Ca2CdAs2
Band gap: 1.0 eV

Rb3Ta2AsS11
Band gap: 2.21 eV

UAs2
Band gap: 0 eV

Hg3AsSe4I
Band gap: 2.13 eV

SrCr2As2
Band gap: 0 eV

GaAs0.5Sb0.5
Band gap: 0.81 eV